The forbidden gap is 2.08 eV for Ag2SrSiS4, 1.85 eV for Sr2F2Bi0.667S2, 4.0 eV for SrSn0.8Al0.2O3, 0.62 eV for Sr2IrO4, 2.9 eV for Sr3Sc2Cu2Se2O5, 7.5 eV for SrCl2, 0 eV for SrPt2As2, 1.42 eV for SrCuO2, 0 eV for SrPd2P2 and 3.35 eV for Ba0.4Sr0.6Nb2O6.